For Nb₃B₄, the bandgap is zero.

The bandgap of CrB₂ is 0 eV, as it is metallic.